Measured properties

Researchers measured NdPtCd (P-62m, powder) and found that its unit cell is a = 7.605 Å.